Band-gap energy
- Sr3Fe2Cl2O5: 2.2 eV
- SrZnSiSe4: 1.93 eV
- Li3SrMnN3: 1.11 eV
- Ba0.6Sr0.4TiO3: 3.1 eV
- SrAlSiH: 0.63 eV
- KSrCO3F: 6.36 eV
- SrBiClO2: 3.5 eV
- SrSiN2: 4.2 eV
- Sr2SnSe3F2: 2.24 eV
- Sr4Ta2O9: 4.81 eV